EuV2BiO8 is known to have a band gap of 2.64 eV. What is the band gap of EuZn2Sb2? It is 0.45 eV. Ba1.9Eu0.1MgSi2O7 is known to have a band gap of around 6.89 eV. The band gap of Eu is 0 eV, as it is metallic. EuSe is known to have a band gap of 1.8 eV. EuZrS3 is a semiconductor with a band gap of 1.09 eV. ErMnO3 has a band gap of around 1.6 eV. EuErCuSe3's band gap is 1.79 eV. Er is a metal (Eg = 0 eV). ErV2BiO8 (Eg = 2.63 eV) is a semiconductor.